formula & method & unit cell \\
\hline
Mn2HgC10O10 (P21/c, 293 K) & experiment & 16.4 Å³ per atom \\